Na6Cd7S10 (E_g = 2.62 eV) is a semiconductor. The band gap of CdCr2S4 (1.6 eV) is narrower than that of CsCdSmSe3 (2.47 eV). Going from CdGaInS4 to CdSnSCl2, the band gap rises from 2.58 eV to 2.87 eV. For Cd0.2995Hg0.7005Te, the band gap is approximately 0.23 eV.